[lab-measured] KMnH2OF4 (C2/c): unit cell = 12.18 Å³ per atom
[lab-measured] CuH20S2N2O14 (P21/c): unit cell = 8.77 Å³ per atom
[lab-measured] Nd3ReO7 (Cmcm): unit cell = a = 10.867 Å, b = 7.459 Å, c = 7.574 Å, 13.95 Å³ per atom
[lab-measured] C3H7O2N (P212121, 296 K): unit cell = a = 5.777 Å, b = 6.035 Å, c = 12.316 Å, 8.26 Å³ per atom
[lab-measured] SrFeAsF (P4/nmm, powder, tetragonal ZrCuSiAs-type, 300 K): unit cell = a = 3.999 Å, c = 8.973 Å
[lab-measured] Eu2Pd2In (C2/c): unit cell = a = 10.357 Å
[lab-measured] CsAuSe (Cmcm): unit cell = a = 7.165 Å, b = 8.625 Å, c = 6.862 Å
[lab-measured] C5H3NS (C2/c, 293 K): unit cell = 11.37 Å³ per atom
[lab-measured] In0.416Sn0.532Pd3.052 (I4/mmm): unit cell = a = 4.092 Å, c = 7.487 Å
[lab-measured] DyMg (Pm-3m): unit cell = a = 3.786 Å, 27.13 Å³ per atom
[lab-measured] K2ReF6 (P-3m1, 100 K): unit cell = c = 4.546 Å
[lab-measured] AuGa2 (Fm-3m, polycrystal): unit cell = a = 6.079 Å
[lab-measured] C2H4O (I4, 150 K): unit cell = a = 10.497 Å, c = 4.097 Å, 8.06 Å³ per atom
[lab-measured] Mg0.8Cu0.2Cr2O4 (Fddd, orthorhombic Jahn-Teller distorted spinel, 5.7 K): unit cell = a = 8.231 Å, b = 8.36 Å, c = 8.373 Å
[lab-measured] PbBi2S4 (Pnma, orthorhombic galenobismutite, Pnam, Pnam setting): unit cell = a = 11.79 Å, b = 14.59 Å, c = 4.1 Å
[lab-measured] Bi1.5Sb0.5S3 (Pnma): unit cell = a = 11.24 Å, b = 3.93 Å, c = 11.14 Å